As4U3 is a metal, with no band gap.

U3Ir is a metallic conductor, and has no band gap.

UNi2In has a band gap of 0 eV. It is a metal.

U2RhIn8 is a metal (E_g = 0 eV).